U3F12(H2O) exhibits a band gap of about 3.8 eV. Take the band gap of Ca2CuO3 to be 1.7 eV. With a band gap of 2.8 eV, NaIn0.9Fe0.1O2 is a semiconductor. V5O9 is a narrow-gap material with a band gap of about 0.2 eV.